CsSnBr2.01Cl0.99 is known to have a band gap of around 2.1 eV.

The conduction band of Cs2SnGeBr6 lies 1.9 eV above its valence band.

E_g(Nd2Sn2O7) = 3.5 eV.

Ce2Sn5 is metallic, so its band gap is 0 eV.